The forbidden gap of YbV2BiO8 (2.6 eV) is narrower than that of HoVO4 (3.79 eV).